{"formula": "CsBO2 (R-3c, 298.15 K)", "source": "experimental", "heat capacity [J/(mol K)]": 81}
{"formula": "Ni2SiO4 (Pnma, olivine, 298 K)", "source": "experimental", "heat capacity [J/(mol K)]": 123}
{"formula": "LiOH (P4/nmm, 298.15 K)", "source": "experimental", "heat capacity [J/(mol K)]": 50}
{"formula": "BeAl2O4 (Pnma, 298.15 K)", "source": "experimental", "heat capacity [J/(mol K)]": 105}
{"formula": "In0.5P0.5 (F-43m, 298 K)", "source": "experimental", "heat capacity [J/(mol K)]": 23}
{"formula": "BN (P63/mmc, 300 K)", "source": "experimental", "heat capacity [J/(mol K)]": 20}
{"formula": "CeRh2Ga2 (P4/nmm, polycrystal, 300 K)", "source": "experimental", "heat capacity [J/(mol K)]": 126}
{"formula": "W (Im-3m, 298.15 K)", "source": "experimental", "heat capacity [J/(mol K)]": 24}
{"formula": "CrF2 (P21/c, 298.15 K)", "source": "experimental", "heat capacity [J/(mol K)]": 65}
{"formula": "Yb2O3 (Ia-3, 298.15 K)", "source": "experimental", "heat capacity [J/(mol K)]": 115}
{"formula": "FeWO4 (P2/c, 298.15 K)", "source": "experimental", "heat capacity [J/(mol K)]": 115}
{"formula": "Ga2Te3 (F-43m, powder, cubic zinc blende with disordered cation vacancies, 298 K)", "source": "experimental", "heat capacity [J/(mol K)]": 125}